Laboratory data

Task: give the experimental result for Mg2FeH6 (Fm-3m).
Answer: unit cell a = 6.43 Å, 7.38 Å³ per atom

Q: What unit cell has been measured for H4C5IBrN2 (P21/c, 100 K)?
A: 14.39 Å³ per atom.

Task: give the experimental result for CP3N2Cl13 (P21, 90 K).
Answer: unit cell 23.62 Å³ per atom

Q: What unit cell has been measured for C8H24Cl4N2Pb (Cmc21, 293 K)?
A: a = 27.986 Å, b = 7.987 Å, c = 7.834 Å, 11.22 Å³ per atom.